compound & method & value [times the unstrained mobility] \\
\hline
WS2 (P63/mmc, film, 1 layer, 295 K): Ratio of the electron field-effect mobility of monolayer WS2 transistors at 0.3% applied biaxial in-plane tensile strain to that with no applied strain, at room temperature (mean of 48 devices at 5 V gate overdrive, ±0.5; above 1 means tension raises the mobility) & experiment & 2.3 \\